Experimental results

Mg3P2O8 (P21/c, powder, monoclinic alpha phase) by measurement -> unit cell a = 5.077 Å, b = 8.231 Å, c = 8.833 Å
PrScO3 (Pnma, orthorhombic perovskite, Pnma setting) by measurement -> unit cell a = 5.78 Å, b = 8.024 Å, c = 5.607 Å
Rb2CoI4 (P21/m) by measurement -> unit cell 43.51 Å³ per atom
CsGaSe3 (P21/c) by measurement -> unit cell 32.34 Å³ per atom